Measured properties

[experimental] Zn0.97Al0.03O (P63mc, doped, wurtzite (B4), 300 K): B0', third-order Birch-Murnaghan, 3% Al: value = 7 1
[experimental] GdPd3B0.35 (Pm-3m, powder, cubic, boron-filled Cu3Au type (perovskite-related), 300 K): B0' from Murnaghan-Birch equation of state fit: value = 4.8 1
[experimental] Fe (Im-3m): Volume size factor of Cu dissolved in bcc Fe, (1/V) dV/dx with V the mean atomic volume and x the Cu atomic fraction, in the dilute limit at room temperature (positive: the lattice expands, by 0.1753% in volume per at.% Cu): value = 0.1753 1
[experimental] AlPO4 (P3121): Mode Grüneisen parameter, -dln(frequency)/dln(volume), of the A1 soft Raman mode at 216 cm-1 in berlinite, from compression up to 12 GPa; positive means the mode stiffens under pressure (the shift is large and nonlinear): value = 3.45 1
[experimental] Mg (P63/mmc, 295 K): Room-temperature electrical resistance of Mg at a nominal 50,000 kg/cm2 (4.9 GPa on Bridgman's 1952 scale, which overstates high pressures) divided by that at one atmosphere, R/R0 (a ratio of resistances; below 1 is a fall): value = 0.837 1
[experimental] Bi3TeI (R3m, powder, trigonal layered, 300 K): B0' of low-pressure phase, Rose-Vinet EOS with V0 fixed: value = 5 1
[experimental] BN (R3m, powder): Pressure derivative of the isothermal bulk modulus, B' = dB/dP, of rhombohedral BN (positive: it stiffens under compression), from a Birch-Murnaghan fit to p-V-T data up to 6.1 GPa and 298-1073 K: value = 6.2 1
[experimental] NiSi (Pmmn, polycrystal, 295 K): Pressure derivative of the bulk modulus K0' = dK/dP of Pmmn NiSi (positive: stiffens on compression), from a third-order Birch-Murnaghan fit to the cell volume from 0 to 44 GPa at room temperature (K0 = 162 GPa): value = 4.6 1
[experimental] Mg (P63/mmc, 295 K): Room-temperature electrical resistance of Mg at a nominal 20,000 kg/cm2 (1.96 GPa on Bridgman's 1952 scale) divided by that at one atmosphere, R/R0 (a ratio of resistances; below 1 is a fall): value = 0.916 1
[experimental] CaCl2 (Pnnm): Spontaneous orthorhombic strain (e1 - e2)/2 of Pnnm CaCl2 relative to the tetragonal rutile structure (P42/mnm), where it is zero, at room temperature (positive: a longer than b): value = 0.014 1
[experimental] YCrO4 (I41/amd, powder, zircon, 300 K): B0' of zircon phase: value = 4.7 1
[experimental] GaSb (F-43m, polycrystal, 373 K): Bridgman parameter g = -(d ln kappa / d ln V) of the lattice thermal conductivity of annealed polycrystalline GaSb at 373 K, under hydrostatic pressure of 0.15-0.35 GPa; positive means the conductivity rises on compression: value = 10 1
[experimental] PdTe2 (P-3m1, powder, trigonal layered CdI2-type, 300 K): B0' from Birch-Murnaghan fit, second run: value = 7 1
[experimental] ZrO2 (P21/c, powder, 298 K): Pressure derivative of the bulk modulus, K0' = dK/dP at zero pressure, of monoclinic ZrO2 under hydrostatic compression at 298 K, from a Birch-Murnaghan fit with K0 = 159(3) GPa; negative means the crystal softens as pressure rises: value = -3.6 1
[experimental] Mo (Im-3m, powder, 300 K): Pressure derivative of the isothermal bulk modulus K0' = dK/dP at zero pressure in the experimental 300 K compression curve of bcc Mo of Dewaele and co-workers, 2008 (goes with K0 = 2610 kbar; positive means stiffening under pressure): value = 4.06 1
[experimental] Al2CuO4 (Fd-3m, powder, 295 K): Spinel inversion parameter (fraction of Cu on octahedral sites; 0 is normal, 1 fully inverse) of CuAl2O4 with no Al replaced by Ga (x = 0): value = 0.38 1
[experimental] ZnO (P63mc, polycrystal): pressure derivative of the adiabatic bulk modulus, dBs/dP, at 25 °C up to 3 kbar: value = 4.78 1
[experimental] BaO2 (I4/mmm, powder, 295 K): Mode Grüneisen parameter (B/ω)(dω/dP) at zero pressure of the A1g O-O stretching mode (843 cm-1) of tetragonal BaO2, using the measured B = 105 GPa; positive means stiffening under compression: value = 0.6 1
[experimental] CeCoIn5 (P4/mmm, powder, tetragonal HoCoGa5 type, 295 K): B0' from Murnaghan fit: value = 3.94 1
[experimental] BaTiO3 (P63/mmc, in the basal plane): Relative dielectric constant perpendicular to c of the hexagonal (P63/mmc) polymorph of BaTiO3, the starting phase before any change to a perovskite form; approximate and nearly independent of temperature (an absolute value, not a difference): value = 70 1
[experimental] BN (P63/mmc, powder): Pressure derivative dK/dP at zero pressure of the isothermal bulk modulus of hexagonal BN at 298 K, from a Birch-Murnaghan fit up to 6.7 GPa with K0 = 27.6 GPa; positive means stiffening on compression: value = 10.5 1
[experimental] Eu(SiIr)2 (I4/mmm, (001) face): Mean Eu valence at low temperature in the first buried Eu layer (fifth atomic layer) under the Eu-terminated (001) cleavage face of a bulk EuIr2Si2 crystal, against 2 in the topmost Eu layer and about 2.8 in the interior (2 is magnetic 4f7, 3 is non-magnetic 4f6; uncertainty 0.07): value = 2.77 1
[experimental] Cu (Fm-3m, polycrystal, 295 K): ratio of a polycrystal's electrical resistance at a nearly hydrostatic pressure of 10,000 kgf/cm2 (0.98 GPa) to that at 1 atm, at room temperature, not corrected for the change of the sample's dimensions: value = 0.981 1
[experimental] Mg2SiO4 (Pnma, olivine): isentropic K0S' from Brillouin scattering: value = 4.2 1